Table 1. Bandgap of some solids
Material	Eg (eV)
GdFe2BiO6	1.8
Cu3GdS3	1.62